Experimental results

compound, source, value [1e3 J/kg]
"MnNi (Pm-3m, polycrystal): Enthalpy of the martensitic transition between the cubic phase and tetragonal L10 in Ni50Mn45In5 (about 10% of the Mn of NiMn replaced by In), near 760 K; positive means the cubic phase lies higher; uncertainty 6.0 kJ/kg", lab-measured, 59